For CaTl3, the forbidden gap is zero.

The valence and conduction bands of CaFeSeO (Pnma) are separated by approximately 1.83 eV.